Ba2In2Si3O10S has a wider band gap (4.64 eV) than Ba1.764H2.529I (3.1 eV).

What is the band gap of BaNi2P2? It has none, as it is a metal.

Ba is metallic, so its band gap is 0 eV.

Going from Ba2BiInS5 to BaYSi4N7, the band gap rises from 1.55 eV to 4.9 eV.